Measured properties

NdPt (Cmcm, fitted above 180 K, from the magnetic susceptibility, on a polycrystal) by measurement -> effective paramagnetic moment 3.68 μB
Ni2SnU2 (P4/mbm, up to 300 K, by a Curie–Weiss fit, on a single crystal) by measurement -> effective paramagnetic moment 2.7 μB
U3Si6Pd20 (Fm-3m, fitted above about 50 K, from the magnetic susceptibility, on a single crystal) by measurement -> effective paramagnetic moment 3.3 μB
CeAuAl3 (I4mm, fitted above 50 K, by a Curie–Weiss fit to susceptibility, on a polycrystal) by measurement -> effective paramagnetic moment 2.5 μB
Np3S5 (Pnma, give or take 0.2, a mean over Np³⁺ and Np⁴⁺ ions, fitted from 70 to 300 K, from a modified Curie–Weiss fit, on ground single crystals) by measurement -> effective paramagnetic moment 2.7 μB
YbNi2Ge2 (I4/mmm, along c, from a Curie–Weiss fit, on a single crystal) by measurement -> effective paramagnetic moment 4.6 μB
PrAgSb2 (P4/nmm, fitted above 100 K, from a Curie–Weiss fit, on a single crystal) by measurement -> effective paramagnetic moment 3.63 μB
NaYbSe2 (R-3m, fitted above 70 K, from a Curie–Weiss fit, on single crystals) by measurement -> effective paramagnetic moment 4.5 μB
USbTe (P4/nmm, in the basal plane, from a Curie–Weiss fit, on a single crystal) by measurement -> effective paramagnetic moment 3.42 μB
NdNiSn (Pnma, fitted above 50 K, from the magnetic susceptibility, on a polycrystal) by measurement -> effective paramagnetic moment 3.66 μB
CeRhAl4Si2 (P4/mmm, along c, from the magnetic susceptibility, on a single crystal) by measurement -> effective paramagnetic moment 2.35 μB
CeIrAl4Si2 (P4/mmm, in the basal plane, with the field along a, from the magnetic susceptibility, on a single crystal) by measurement -> effective paramagnetic moment 2.62 μB
CeMg3 (Fm-3m, fitted above 200 K, from a Curie–Weiss fit, on a single crystal) by measurement -> effective paramagnetic moment 2.61 μB
Gd2Be2GeO7 (P-421m, fitted from 20 to 300 K, by magnetic susceptibility, on a powder) by measurement -> effective paramagnetic moment 7.92 μB